Take the bandgap of B₆Si to be about 0.5 eV. For CeAu₂Si₂, the bandgap is zero. The valence and conduction bands of chromium silicon telluride are separated by 0.4 eV. The bandgap of Si0.046Ge0.945Sn0.009 (0.7 eV) is narrower than that of Tl₂SiS₃ (2.6 eV). Y₄AlSiNO₈ (Eg = 4.56 eV) is a wide-gap material.